Experiment gives Mn2PO4F (C2/c) a unit cell of 11.56 Å³ per atom.
Experiments find that Zr1.02Cr1.98 (Fd-3m, 295 K) has a unit cell of a = 7.21 Å.
Experiment gives Tl2GeSe3 (P-1) a unit cell of a = 6.925 Å, b = 6.934 Å, c = 8.771 Å.
Experiment gives AgZn2GaSe4 (I-42m, polycrystal) a unit cell of a = 5.724 Å, c = 11.337 Å.
Experiment gives Gd10RuAl3 (P63/mmc) a unit cell of a = 9.59 Å, c = 9.65 Å.
Experiment gives Na2Ni2B12O21 (C2/c) a unit cell of 9.78 Å³ per atom.
Experiment gives MnB12H10O24 (P21/c, 296 K) a unit cell of 9.17 Å³ per atom.
Experiment gives H17PtC6N3Cl2O5 (P-1, 100 K) a unit cell of 9.90 Å³ per atom.